What is the gap of Ba₄Ga₄SnSe₁₂? It is approximately 2.16 eV.

It takes 1.37 eV to lift an electron across the gap of Ba2As1.25Bi0.75Se5.